The accepted value for the bandgap of CsZnLaTe₃ is 2.12 eV.

What is the bandgap of Cs₂TiAg₂S₄? It is around 2.44 eV.

CsSn₂Br₅ has a 3.3 eV bandgap.

CsPbBr1.8Cl1.2 is a semiconductor. Its bandgap is 2.53 eV.